Na₂KSb
Energy gap: 1.0 eV

U₃Sb₄Rh₃
Energy gap: 0 eV

Sn₂SbS₂I₃
Energy gap: 1.5 eV

AgSbS₂
Energy gap: 1.72 eV

Cs₃Sb₂Cl₉
Energy gap: 3.0 eV

Ba₂InSbSe₅
Energy gap: 1.92 eV